Laboratory data

formula & method & Young's modulus [GPa] \\
\hline
Nb2O5 (P2/m, polycrystal, 295 K) & experiment & 154.5 \\
Ho3NbO7 (Fm-3m, 97.8% dense) & experiment & 196.2 \\
Fe (Im-3m, polycrystal) & experiment & 205 \\
Nb2O5 (Pbam, film) & experiment & 157 \\